Bandgap
- RhTeCl: 0.7 eV
- RhAsS: 1.2 eV